K₂FeGe₃Se₈ is characterized by a band gap of 1.95 eV.

With a band gap of approximately 1.8 eV, KP₁₅ is a semiconductor.

K₂PdCl₄ is a semiconductor with a band gap of about 1.83 eV.

For KSmGeSe₄, Eg = 2.2 eV.